TlSbSe2
Bandgap: 0.82 eV

CuGa3Se5
Bandgap: 1.82 eV

GaTe0.65Se0.35
Bandgap: 1.8 eV

CuIn5Se8
Bandgap: 1.32 eV

CuSe2Cl
Bandgap: 1.45 eV

Pd3Bi2Se2
Bandgap: 0 eV